It takes 1.33 eV to lift an electron across the band gap of GeS0.39Se0.61.

LaMo6Se8 is metallic, so its band gap is 0 eV.

Going from BGGSe to Li2ZnGeSe4, the band gap rises from 2.22 eV to 2.5 eV.

Sr3Ge2O4Se3 has a band gap of 2.96 eV.

The conduction band of In0.8Ga1.2HgSe4 lies 1.89 eV above its valence band.

What is the band gap of Hg0.316Cd0.684Se? It is 1.03 eV.

Se0.5Te0.5 has a 0.75 eV band gap.

With a band gap of 1.26 eV, CuInGeSe4 is a semiconductor.

The valence and conduction bands of Ga2SeTe2 are separated by about 1.27 eV.